With a band gap of 4.6 eV, distrontium stannate (Sr2SnO4) is a wide-gap material. CsSnBr2Cl has a band gap of around 2.1 eV. SnTa3 is a metallic conductor, and has no band gap. Take the band gap of SnS0.4Se1.6 to be about 1.41 eV. Si0.046Ge0.945Sn0.009 has a 0.7 eV band gap. CdSnSBr2 is a semiconductor. Its band gap is 2.72 eV. With a band gap of around 1.42 eV, CuGaSnSe4 is a semiconductor. The conduction band of Ga2GeSnSe6 lies approximately 1.98 eV above its valence band. Another example is CsSnBrCl2, with a band gap of approximately 2.42 eV. The band gap in Cu2Tl2SnS4 amounts to about 1.4 eV.